Table 8. Bandgap of some solids
Material	Eg (eV)
LuGa₅Co	0
Gd₃Sc₂Ga₃O₁₂	6.4
GaF₃	9.8
Gd₄GaSbS₉	2.41